What is the band gap of MgTe? It is 3.5 eV. The valence and conduction bands of K2ZnTe2 are separated by about 3.0 eV. The accepted value for the band gap of CdTe is 1.48 eV. CoGeTe is a semiconductor whose band gap is 0.6 eV. What is the band gap of Hg2TeBr3? It is 2.03 eV. For ThTc2, the band gap is zero. Tc3W2 has a band gap of 0 eV. It is a metal. Be22Tc is a metal, with no band gap. The band gap of Tc is 0 eV, as it is metallic. The band gap of RbTb2CuSe4 is around 1.62 eV.